Values from experiment

composition & method & resistivity [μΩ cm] \\
\hline
CeNiIn4 (Cmcm, polycrystal, 295 K) & experiment & 33 \\
LaS (Fm-3m, 295 K) & experiment & 25 \\
TaTe2 (C2/m, 1T' monoclinic, high-temperature 3x1 phase, in the basal plane, 300 K) & experiment & 210 \\
FeGe2 (I4/mcm, in the basal plane, 295 K) & experiment & 80 \\
Re (P63/mmc, film, 100 nm, 300 K) & experiment & 21.6 \\
PtCoO2 (R-3m, delafossite 3R, in the basal plane, 295 K) & experiment & 1.8 \\
TiN (Fm-3m, film, 295 K) & experiment & 20 \\
NiSbS (P213, polycrystal, 295 K) & experiment & 40 \\
U3Sb4Co3 (I-43d, 300 K) & experiment & 430 \\
Sr2RuO4 (I4/mmm, film, 28 nm, layered perovskite (K2NiF4 type), in the basal plane, 300 K) & experiment & 124 \\
V2O3 (R-3c, film, 62 nm, corundum, paramagnetic metal, in the basal plane, 295 K) & experiment & 394 \\
Na8Si46 (Pm-3n, type-I clathrate, 300 K) & experiment & 240 \\
ZrN (Fm-3m, film, 300 K) & experiment & 12 \\
CaSi (Cmcm, CrB type, 300 K) & experiment & 61.8 \\
SnPt3 (Pm-3m, film, 60 nm, 295 K) & experiment & 162 \\
Ni3Sn2S2 (R-3m, polycrystal, 98% dense, 300 K) & experiment & 40 \\
TaTe4 (P4/mcc, along c, 300 K) & experiment & 120 \\
PdCoO2 (R-3m, delafossite 3R, in the basal plane, 295 K) & experiment & 3.1 \\
CaAuIn2 (Cmcm, 295 K) & experiment & 25 \\
NbC (Fm-3m, 295 K) & experiment & 35 \\
NdPt3Si (P4mm, polycrystal, 295 K) & experiment & 86.7 \\
PdRhO2 (R-3m, in the basal plane, 300 K) & experiment & 10 \\
Rh (Fm-3m, polycrystal, 273 K) & experiment & 4.3 \\
Mn (P4132, 273 K) & experiment & 91 \\
Mn4N (Pm-3m, film, 300 K) & experiment & 143 \\
CrPtGe (P63/mmc, polycrystal, 300 K) & experiment & 677 \\
IrO2 (P42/mnm, rutile, along c, 300 K) & experiment & 49 \\
SrRuO3 (Pnma, film, 100 nm, perovskite, 297 K) & experiment & 203 \\
Nb4AlC3 (P63/mmc, polycrystal, 295 K) & experiment & 75 \\
NaFeAs (P4/nmm, in the basal plane, 300 K) & experiment & 400 \\
LaVSb3 (Pbcm, along c, 300 K) & experiment & 87 \\
Fe0.96Pt4.04 (Fm-3m, 295 K) & experiment & 107 \\